What is the bandgap of C6Li? It has none, as it is a metal.

For Li2B4O7, E_g = 10.1 eV.